The conduction band of SnSe lies 0.9 eV above its valence band. TlBiP₂Se₆ is a semiconductor whose energy gap is about 1.23 eV. K₂Ag₂SnSe₄ and K₂EuGeSe₅ have energy gaps of 1.8 and 1.84 eV, respectively. Consider YVSe₂O₈, which has an energy gap of about 2.7 eV. BaCdGeSe₄ exhibits an energy gap of 1.77 eV. Cu₂BaSnSe₃S is known to have an energy gap of 1.55 eV. For LiMo₆Se₈, the energy gap is zero. AgInGeSe₄ is a semiconductor with an energy gap of 1.58 eV. SnS1.6Se0.4 exhibits an energy gap of approximately 1.9 eV.